How wide is the band gap in ErPdSb? It's 0.28 eV. Pd0.5Co0.5 is metallic, so its band gap is 0 eV. For Pd17Se15, the band gap is zero. SrPd2Bi2 has no band gap: it is a metal.